It takes around 1.63 eV to lift an electron across the gap of EuScCuS3. What is the gap of Ag2PbGeS4? It is 1.68 eV. The valence and conduction bands of AgGaS2 are separated by around 2.7 eV. The gap of AgBi3S5 is 0.6 eV. Ga4SnS7 is a wide-gap material with a gap of approximately 3.1 eV. EuCdGeS4 is a semiconductor with a gap of around 2.5 eV. MgEr2S4 exhibits a gap of about 2.38 eV. Rb2InP2S7's gap is 3.23 eV. NaSnAsS4 (Eg = 2.17 eV) is a semiconductor. Eg(GdScS3) = 2.1 eV.